Some typical values of the forbidden gap are 0.07 eV for CaV₂O₄, 1.98 eV for CaIn₂S₄, 2.15 eV for CaCe₂S₄, 2.4 eV for CaTaO₂N, 0 eV for CaGaSi and 1.17 eV for Ba0.928Ca0.072Si2.